KTiNbO5 has a band gap of about 3.6 eV.

How wide is the band gap in Sr2CrNbO6? It's around 2.36 eV.